With a forbidden gap of 1.94 eV, SrNdCuS₃ is a semiconductor.

The accepted value for the forbidden gap of NdCuTeO is around 2.26 eV.